Table 4. Energy gap of some solids
Material	$E_g$ (eV)
C8H22N2OBi2I8	1.91
AgI (wurtzite)	3.0
strontium bromoiodide (SrIBr)	5.7
Ag0.65Bi0.45I2	1.5
Ge38Sb8I8	1.16
silver(I) iodate (AgIO3)	3.4